Another example is Sr₂MgSi₂O₇, with a band gap of 7.0 eV. E_g(SrTa₂O₆ (orthorhombic)) = 4.4 eV. Pr₂TeO₂ is a semiconductor. Its band gap is around 2.6 eV. Consider Ba₂In₂O₅, which has a band gap of approximately 2.94 eV. RbSc(SeO₃)₂ is known to have a band gap of 4.9 eV. The band gap is 3.35 eV in LaHfO₂N, against 0.7 eV in SnO. BaZr0.96Fe0.04O3 (E_g = 3.4 eV) is a wide-gap material. What is the band gap of Zn0.9Ga0.1N0.1O0.9? It is approximately 2.82 eV. Take the band gap of Lu0.5Yb0.5VO4 to be around 3.66 eV.